How wide is the bandgap in SnS2? It's 2.2 eV. Pb3P2S8 is a semiconductor with a bandgap of approximately 2.4 eV. $E_g$(SrTmCuS3) = 2.57 eV. Ru2Y has no bandgap: it is a metal.